| Material | $E_g$ (eV) |
|---|---|
| ScS | 0 |
| Gd3Sc2Ga3O12 | 6.4 |
| Sc2Se3 | 2.13 |
| Al2Sc | 0 |